Take the gap of Rb2HC3N3O3 to be approximately 4.96 eV.

EuH2 (Eg = 1.85 eV) is a semiconductor.

With a gap of about 7.0 eV, KH2PO4 is an insulator.

The conduction band of InOOH lies 3.7 eV above its valence band.